Table 9. Forbidden gap of some solids
Material	$E_g$ (eV)
Pb5Sb8S17	1.5
Cs3Sb0.96Bi1.04Cl9	2.83
SbSI	1.84
Cu3SbSe4	0.31
LaFe4Sb12	0
GaAs0.2Sb0.8	0.68